| Compound | Band gap (eV) |
|---|---|
| lead(II) selenate (PbSeO4) | 4.3 |
| CsZnErSe3 | 2.63 |
| Eu4O4Se3 | 1.26 |
| SnZrSe3 | 1.07 |